The bandgap is 0.22 eV for MgTi(NiSb)2, 0 eV for Ti3SiC2, 3.02 eV for Sr0.95La0.05TiO3, 3.4 eV for CaLa2Ti3O10, 3.18 eV for Ti0.993V0.007O2, 3.2 eV for SrTiO3, 3.26 eV for Pb0.67La0.22TiO3, 3.65 eV for ZrTiO4, 3.0 eV for TiO2 (rutile) and 0.1 eV for Hf0.3Ti0.7Se2.